Values from experiment

As measured, BeAlSiO4(OH) (P21/c, euclase, monoclinic, P21/a setting, 300 K) is found to have a unit cell of c = 4.633 Å.

C9H10Cl2CuN2 (P-1, 298 K) was studied experimentally, and its unit cell equals 12.22 Å³ per atom.

Sn0.9966Te (Fm-3m, 300 K) was studied experimentally, and its unit cell equals a = 6.326 Å.

K4PbO4 (P-1) was studied experimentally, and its unit cell equals a = 6.586 Å, b = 6.584 Å, c = 9.866 Å.

BaSm2ZnO5 (Pnma, powder, orthorhombic green phase (BaY2CuO5 type), (Pbnm setting) was studied experimentally, and its unit cell equals a = 7.204 Å, b = 12.588 Å, c = 5.812 Å.

As measured, Na4Mg(GeSe3)2 (C2) is found to have a unit cell of a = 7.722 Å, b = 11.994 Å, c = 7.096 Å.

Rb2ThP3Se9 (P1, 223 K) was studied experimentally, and its unit cell equals 28.71 Å³ per atom.

As measured, C5N6 (P3221, 150 K) is found to have a unit cell of a = 8.075 Å, c = 16.732 Å, 14.31 Å³ per atom.

NaO2 (Pnnm) was studied experimentally, and its unit cell equals a = 4.26 Å, b = 5.54 Å, c = 3.44 Å, 13.53 Å³ per atom.

As measured, SnSe (Fm-3m, film) is found to have a unit cell of a = 5.99 Å.

As measured, C4H4S (P-1, 173 K) is found to have a unit cell of 10.88 Å³ per atom.

YbNi3Al9.23 (R32) was studied experimentally, and its unit cell equals a = 7.244 Å, c = 27.251 Å.

Ho4RuMg (F-43m, powder) was studied experimentally, and its unit cell equals a = 13.614 Å.

As measured, PBr2N (Pnma) is found to have a unit cell of a = 6.63 Å, b = 13.36 Å, c = 14.43 Å, 26.63 Å³ per atom.

As measured, Sr2Mn3Bi2O2 (I4/mmm) is found to have a unit cell of c = 20.55 Å.

As measured, Nd4Mn2Cd0.97Si4 (C2/m, 296 K) is found to have a unit cell of a = 16.099 Å, b = 4.275 Å, c = 7.252 Å.

As measured, BaNiF4 (Cmc21) is found to have a unit cell of b = 14.43 Å.

K2VH2OF5 (C2/c, 293 K) was studied experimentally, and its unit cell equals 13.87 Å³ per atom.

KYbP4O12 (P21/c) was studied experimentally, and its unit cell equals 14.07 Å³ per atom.

Cs4PbBr6 (R-3c) was studied experimentally, and its unit cell equals a = 13.73 Å, c = 17.32 Å, 42.84 Å³ per atom.

As measured, YSe2 (P4/nmm) is found to have a unit cell of a = 4.014 Å, c = 8.267 Å.

As measured, C4H10O7N12 (P21, 173 K) is found to have a unit cell of 9.49 Å³ per atom.

C2H2N2O (Pnma, 293 K) was studied experimentally, and its unit cell equals a = 8.519 Å, b = 5.427 Å, c = 7.235 Å.

As measured, Co0.06Pt0.94 (Fm-3m, nanostructure) is found to have a unit cell of a = 3.902 Å.

K2CuSO4Br2 (Pnma, orthorhombic Pnma, Pnma setting) was studied experimentally, and its unit cell equals a = 7.73 Å, b = 6.3 Å, c = 16.43 Å.

LaNi5Si3 (Cmcm, 295 K) was studied experimentally, and its unit cell equals a = 3.722 Å, b = 11.759 Å, c = 11.622 Å.

MnAs (P63/mmc, hexagonal NiAs-type, 300 K) was studied experimentally, and its unit cell equals a = 3.719 Å, c = 5.702 Å.

C3H5O3N9 (P21, 100 K) was studied experimentally, and its unit cell equals 9.95 Å³ per atom.

ZnFe4NiO8 (Fd-3m) was studied experimentally, and its unit cell equals a = 8.42 Å.

As measured, PrCoAsO (P4/nmm, powder) is found to have a unit cell of a = 4.012 Å, c = 8.354 Å.

Au3Pt2 (Fm-3m) was studied experimentally, and its unit cell equals a = 4.015 Å.

As measured, Ba3Nb2O8 (R-3m) is found to have a unit cell of a = 6.048 Å, c = 21.289 Å, 17.29 Å³ per atom.